Fe is a metal (Eg = 0 eV). For YFeO3, the gap is 2.6 eV. FeB4 is metallic, so its gap is 0 eV. Another example is FeGa2.724Al0.276, with a gap of 0.42 eV. What is the gap of FeVO4? It is 2.1 eV. Cu2FeSnS4 is known to have a gap of about 1.5 eV.